Values from experiment

Ba(AsRu)2 (I4/mmm): Antiferromagnetic ordering temperature of BaFe2As2, with all the Ru replaced by Fe by measurement -> value 137 K
Li (Im-3m): Approximate temperature at which bcc Li, cooled at ambient pressure, partly transforms martensitically to the stacking-faulted 9R (Sm-type, R-3m) structure by measurement -> value 75 K
Ba(AsRu)2 (I4/mmm): Antiferromagnetic (spin-density-wave) ordering temperature of Ba(Fe0.85Ru0.15)2As2, with 85% of the Ru replaced by Fe (137 K in BaFe2As2) by measurement -> value 88 K
Sn (I41/amd): Accepted transition temperature between β-Sn (stable above) and diamond-structure α-Sn (stable below) at ambient pressure by measurement -> value 286.2 K
MnNiSb (F-43m, polycrystal): Antiferromagnetic Néel temperature with 97% of the Ni in NiMnSb replaced by Cu by measurement -> value 54 K
CuGeO3 (Pmma): Néel temperature of the antiferromagnetic order induced in CuGeO3 by replacing 0.42% of the Cu (not Ge) with Zn by measurement -> value 0.6 K
MnNiSb (F-43m, polycrystal): Ferromagnetic Curie temperature (approximate) with 85% of the Ni in NiMnSb replaced by Cu; antiferromagnetic order coexists below about 50 K by measurement -> value 173 K
Cr2NiO4 (Fd-3m, powder): Ferrimagnetic Curie temperature of undoped NiCr2O4 (spinel Jahn-Teller distorted at this temperature), the reference for Cu substitution on the Ni site, which raises it by measurement -> value 74 K